Measured properties

compound & method & value [eV] \\
\hline
CdTe (F-43m): Apparent heat of solution of dilute Cu in CdTe, per Cu atom: Arrhenius energy E of the solubility (surface concentration) C = 1.56e23 cm-3 exp(-E/kT) over 200-400 C; positive = dissolving costs energy; all Cu sites counted & experiment & 0.55 \\
Sr2CaWO6 (P21/c, powder): Indirect optical band gap of undoped room-temperature Sr2CaWO6, which the authors index as orthorhombic Pmm2 (other diffraction work assigns the room-temperature phase to P21/n); the gap itself, not a difference between phases & experiment & 3.79 \\
Zn3P2 (P42/nmc): Height above the valence-band maximum of a new hole-trap level created in Zn3P2 by excessive hydrogenation (hydrogen-related centre, not shown to be the isolated H interstitial; possibly an H + P-vacancy complex) & experiment & 0.13 \\
GaSb (F-43m, film): bowing parameter of the direct gap over the whole GaSb–GaP alloy range (positive: the gap lies below the linear interpolation) & experiment & 3.11 \\
ZrTe2 (P-3m1, 6-layer polytype, film, 1 layer, 4.5 K): Energy of the host's conduction-band density-of-states peak in monolayer 1T-ZrTe2, about 0.76 eV above the Fermi level (positive means empty states), the same on an isolated Te vacancy as away from it. The value is the peak position, not a shift or a defect level; the lack of a shift marks the vacancy as only a weak donor & experiment & 0.76 \\
ZrO2 (P42/nmc, powder): Decrease (red shift) of the optical absorption edge of mostly tetragonal ZrO2 when 15 mol% of Zr is replaced by Ti, relative to undoped ZrO2 made the same way; approximate, positive means a lower edge & experiment & 1.3 \\
KF (Fm-3m): Photon energy at the low-energy edge of the F' optical absorption band in KF (an F vacancy holding two electrons, net charge -1); an absolute energy within the host's gap, not a shift & experiment & 1.24 \\
Zn (P63/mmc): Work function of polycrystalline zinc (a mixture of exposed faces, not a single face) & experiment & 4.33 \\
WS2 (P63/mmc, film, 2 layers, 100 K): Band gap of one WS2 monolayer stacked on one WSe2 monolayer (a single twisted two-layer sheet, not a periodic superlattice), from the WSe2 K valence maximum to the WS2 K conduction minimum (type II), at a gate-induced electron density of 6.4e12 cm-2 & experiment & 1.58 \\
CdO (Fm-3m, film): Bowing parameter b of the direct optical gap of rocksalt Cd1-xMgxO, x = 0 to 0.55, in Eg = (1-x)Eg(CdO) + x Eg(MgO) - b x(1-x), with end members taken as 2.3 and 6 eV; positive b means the gap lies below the linear interpolation & experiment & 2.94 \\
NaCl (Fm-3m, 80 K): Cubic (hydrostatic, not biaxial) deformation potential of the zone-centre exciton doublet of NaCl at about 80 K, the same for both components. Negative means the exciton energy falls when the lattice expands & experiment & -2.5 \\
CdS (F-43m): Band gap of CdS in the high-pressure rocksalt structure, as reported by Samara and Giardini; the gap of that phase itself, not a difference & experiment & 1.3 \\
Ga2O3 (C2/m): Photon energy of the absorption peak that lifts an electron from the valence band into the in-gap level of the neutral tetrahedral-site Ga(I) vacancy (0 to -1 charge state; probably the split-vacancy form). A vertical optical transition, measured upward from the valence band; assigned by comparison with hybrid DFT & experiment & 2.2 \\
CeO2 (Fm-3m): Activation energy of the electronic conductivity of CeO2 with 0.8% of Ce replaced by Nb donors (Ce0.992Nb0.008O2-δ), at 873-1173 K and an oxygen pressure of 1e-4 bar; positive = conductivity rises on heating & experiment & 0.29 \\
In2O3 (Ia-3): Activation energy for diffusion of dilute interstitial hydrogen (H+ bound to O, not H on an O site) in In2O3, from diffusivities at 165 K and 723 K: D = 1.1e-5 cm2/s exp(-0.48 eV/kT) & experiment & 0.48 \\
MgO (Fm-3m): Peak photon energy of the broad sub-gap optical absorption band of the neutral Li acceptor in MgO ([Li]0: Li on a Mg site with a hole trapped on a neighbouring oxygen), at about 0.04 at.% Li & experiment & 1.8 \\
In2Se3 (P61, film, 673 K): Approximate rise of the band-gap critical-point energy of gamma-(In1-xGax)2Se3 films at 400 degC as Ga replaces In from x = 0 to x = 0.45 (positive means a wider gap; from a fit over six compositions) & experiment & 0.14 \\
GaSe (P-6m2): Height of the acceptor level above the valence-band top in GaSe doped with 0.1 to 1 at.% Mn, from the conduction-band-to-acceptor photoluminescence band at 1.82 eV & experiment & 0.3 \\
SiO2 (P3121): Activation energy for migration of free interstitial alkali ions (M+ such as Li+; the species is not singled out) along the c-axis channels of alpha-quartz, after irradiation has freed them from their traps (positive barrier; uncertainty 0.01 eV) & experiment & 0.14 \\
GaSb (F-43m, (110) face): Surface-state gap on the clean cleaved (110) face of a bulk GaSb crystal, at the X' point of the surface Brillouin zone: empty Ga dangling-bond state minus filled Sb dangling-bond state, +/-0.05 eV. It is not the fundamental gap (0.72 eV in the bulk) and not a thin-film value & experiment & 2 \\
CdTe (F-43m, film, zinc blende): valence-band shear deformation potential b, earlier experiment & experiment & -1.05 \\
GaN (P63mc, film, 15 K): Height of the acceptor level of dilute Zn on the Ga site above the valence-band maximum of wurtzite GaN (positive = into the gap), from the zero-phonon line of the blue luminescence band at 15 K & experiment & 0.4 \\
Si2Mo (I4/mmm): Formation enthalpy of a thermal vacancy in tetragonal MoSi2, found to form preferentially on the Si sublattice (Si vacancy); positive means energy is needed to create one vacancy; uncertainty 0.1 eV & experiment & 1.6 \\
C (Fd-3m): Activation energy (approximate) of the n-type conduction created in diamond by oxygen-ion implantation, attributed to an oxygen-related donor below the conduction band; the oxygen's lattice site was not determined & experiment & 0.32 \\
Sn (Fd-3m, film, (100) face): Sn 4d surface core-level shift of the component assigned to second-layer atoms of the clean (not hydrogen-capped) alpha-Sn(100) 2x1 surface: binding energy minus that of the bulk component, negative meaning less strongly bound & experiment & -0.23 \\
CdTe (F-43m, 14 K): Hydrostatic deformation potential of the direct band gap, dEg/dlnV, at 14 K, from the measured linear pressure coefficient of the bound-exciton line and known elastic constants (negative: the gap widens as the volume shrinks) & experiment & -3.81 \\
GaSe (P-6m2): Photon energy of a sub-gap absorption feature in GaSe doped with 0.3% boron (nominally on the Ga site), tentatively assigned to transitions from a boron-induced acceptor level up to the conduction band; the band gap is 1.963 eV & experiment & 1.35 \\
AlN (P63mc, film): Indirect (fundamental) band gap of AlN in the zinc-blende structure instead of wurtzite, estimated from the phonon-assisted absorption tail; the gap itself, not a shift & experiment & 5.3 \\
CdS (P63mc, wurtzite): C4 & experiment & -2.9 \\
LiCl (Fm-3m): Photon energy of the absorption peak of the F centre (neutral Cl vacancy) in LiCl assigned to excitation from its bound 1s level up to a conduction band critical point along the Lambda line & experiment & 5 \\
TiO2 (P42/mnm, powder): Band gap of Ga-doped TiO2, slightly up from 3.06 eV undoped, across a series with nominal Ga fraction from 0 to 0.10 & experiment & 3.09 \\
BaF2 (Fm-3m, nanostructure): Activation energy (positive) for long-range fluoride-ion migration, from dc conductivity, in nanocrystalline fluorite-type BaF2 with 40% of the Ba replaced by La and compensated by extra fluorine (Ba0.6La0.4F2.4) & experiment & 0.59 \\